What is the band gap of CeRhIn5? It has none, as it is a metal. RhAsS exhibits a band gap of about 1.2 eV. Rh3Th7 has no band gap: it is a metal. The band gap of La2Rh3Si5 is 0 eV, as it is metallic. What is the band gap of RhTe2? It has none, as it is a metal. GdRh2Si2 is a metal, with no band gap. LaRhO3 ($E_g$ = 1.6 eV) is a semiconductor. Bi3Rh has no band gap: it is a metal. LiRh is a metal ($E_g$ = 0 eV). What is the band gap of CeRh2? It has none, as it is a metal.